What is the forbidden gap of rhodium triiodide (RhI3)? It is 1.2 eV. It takes around 6.2 eV to lift an electron across the forbidden gap of caesium iodide. E_g(AuTeI) = 0.9 eV. Cs3ZnI5 is a wide-gap material with a forbidden gap of approximately 4.33 eV. The forbidden gap of Pb0.1Cd0.9I2 (2.96 eV) is narrower than that of Cs4PbI6 (3.38 eV).